Strontium thiogallate is characterized by a band gap of 4.4 eV. SrSi6N8 (E_g = 3.6 eV) is a wide-gap material. K2SrTa2O7 is a wide-gap material. Its band gap is approximately 3.8 eV. The band gap of SrAlGe is 0 eV, as it is metallic.